Some typical values of the band gap are 0 eV for Sc3CoC4 and 2.55 eV for K2PdC2.